Nd₄InSbS₉ (E_g = 2.12 eV) is a semiconductor. PbSb₂S₄ is a semiconductor whose band gap is 1.13 eV. ZnSnSb₂ is characterized by a band gap of about 0.4 eV. Ba₄SiSb₂Se₁₁ is a semiconductor. Its band gap is around 1.43 eV. For Bi1.5Sb0.5YO4Cl, the band gap is about 2.1 eV. Cs₂Sb₂Sn₃S₁₀ is a semiconductor. Its band gap is approximately 2.34 eV.